Measured properties

[experimental] Bi2SO2 (Pnnm): unit cell = c = 3.84 Å